Some typical values of the bandgap are 0 eV for CaTl₃, 2.2 eV for thallium indium disulfide, 1.8 eV for Tl₃SbS₃, 0 eV for TlMo₆O₁₇, 2.5 eV for CsTl0.84Cl3, 2.43 eV for thulium(III) sulfide (Tm₂S₃), 0 eV for thulium (Tm), 0.3 eV for thulium monotelluride (TmTe), 1.6 eV for LaTmS₃ and 3.7 eV for thulium orthovanadate.